For Co(SiP)3, the gap is approximately 1.46 eV.

The gap of ytterbium rhodium silicide (YbRh2Si2) is 0 eV, as it is metallic.

Fe5Si3 is a metal, with no gap.

TiSiRu2's gap is around 0.24 eV.

Sc5Si3 has a gap of 0 eV. It is a metal.

Manganese silicon nitride exhibits a gap of 3.5 eV.

Co2MnSi has a gap of 0 eV. It is a metal.

Lu2Fe3Si5 is a metal, with no gap.

Silicon triboride (SiB3) has a wider gap (2.0 eV) than Cu2.10Zn1.02Ge0.77Si0.20Se4 (1.41 eV).